Some typical values of the bandgap are 2.35 eV for LaFS0.51Se0.49 and 0 eV for SeTh.